Table 2. Band gap of some solids
Material	$E_g$ (eV)
LaFe4As12	0
GaAs0.5Sb0.5	0.81
PrZnAsO	1.9
AsP	0.23
Pb9As4S15	1.6
ZrRuAs	0
As0.41P0.59	0.19
EuCuAs	0
Th3As4	0.43
Mn3As2H26S8N10	2.46